| Material | $E_g$ (eV) |
|---|---|
| EuCdGeSe₄ | 2.25 |
| Hf₃SeS₅ | 1.73 |
| Sr₂Sb₂Se₃O₂ | 1.72 |
| Ba2As1.25Bi0.75Se5 | 1.37 |